ScPdSi has an energy gap of 0 eV. It is a metal. MgY₆Si₂S₁₄ exhibits an energy gap of 2.26 eV. HfSiS is a metal, with no energy gap. Li₂BaSiSe₄ is known to have an energy gap of about 2.47 eV. Cr₅Si₃ has an energy gap of 0 eV. It is a metal. For lanthanum disilicide, the energy gap is zero. Take the energy gap of silicon phosphide (SiP) to be approximately 1.71 eV. The conduction band of Ba₂Si₅N₈ lies 4.43 eV above its valence band. LaRh₃Si₂ has an energy gap of 0 eV. It is a metal. The conduction band of Sr₂Si₅N₈ lies about 4.68 eV above its valence band.